CsHgGdSe3's band gap is around 2.54 eV. Another example is Li5GaSe4, with a band gap of about 3.2 eV. DyMo6Se8 is a metal ($E_g$ = 0 eV). For Cu2.95SbSe4, $E_g$ = 0.29 eV. With a band gap of approximately 0.6 eV, gold monoselenide is a semiconductor. The valence and conduction bands of tin selenohypodiphosphate (Sn2P2Se6) are separated by about 1.73 eV.